Laboratory data

TlSb(PS3)2 (P21) by measurement -> melting point 854 K
C9H4Cl3IO (C2/c) by measurement -> melting point 364 K
Rb2S3 (Cmc21) by measurement -> melting point 483 K
TaC (Fm-3m) by measurement -> melting point 4041 K
CaAg (Cmcm) by measurement -> melting point 938 K
KH4F5 (I41/a) by measurement -> melting point 345 K
CsSnI3 (Pm-3m) by measurement -> melting point 724 K
RuAl (Pm-3m) by measurement -> melting point 2306 K
C12H12O4 (C2/m) by measurement -> melting point 433 K
C3H5N3O8 (Cmc21) by measurement -> melting point 341 K
LaAlO3 (Pm-3m) by measurement -> melting point 2407 K
TlInSe2 (I4/mcm) by measurement -> melting point 1023 K
Cs3Sb2I9 (P63/mmc, polycrystal) by measurement -> melting point 890 K
ThZn4 (I4/mmm) by measurement -> melting point 1368 K
InBi (P4/nmm) by measurement -> melting point 382 K
B2O3 (P3121) by measurement -> melting point 723 K
KCN5O2 (P21/c) by measurement -> melting point 441 K
RbOH (Fm-3m) by measurement -> melting point 655 K
C3H8O (P21/m) by measurement -> melting point 148 K
Sb2S3 (Pnma) by measurement -> melting point 823 K
NaClO3 (P213) by measurement -> melting point 535 K
EuCdGeSe4 (Ama2) by measurement -> melting point 1155 K
Mg2Ge (Fm-3m) by measurement -> melting point 1375 K
C4N6O7 (P212121) by measurement -> melting point 336 K